Experimental results

formula, source, unit cell
SrPd5 (P6/mmm), measured, "a = 5.383 Å, c = 4.392 Å, 18.37 Å³ per atom"
"Ti2CCl2 (P-3m1, film)", measured, "a = 3.223 Å, c = 8.766 Å"
"Zr2Al0.42Bi0.58C (P63/mmc, 211 MAX phase, hexagonal)", measured, "a = 3.344 Å, c = 14.51 Å"
"NbGa3 (I4/mmm, 293 K)", measured, "a = 3.793 Å, c = 8.705 Å, 15.65 Å³ per atom"